Another example is BC2N, with a band gap of 2.0 eV.

CsBiC4 has no band gap: it is a metal.

It takes 2.64 eV to lift an electron across the band gap of EuC4O4.

LaC2 is a metal, with no band gap.